What is the band gap of Mo3Al2C? It has none, as it is a metal. Nb4AlC3 is metallic, so its band gap is 0 eV. Al6Re is metallic, so its band gap is 0 eV. AlSnBO4 is a wide-gap material with a band gap of 3.73 eV. TiAl3 has no band gap: it is a metal. It takes 2.61 eV to lift an electron across the band gap of Cu1.1Al0.9Se1.9.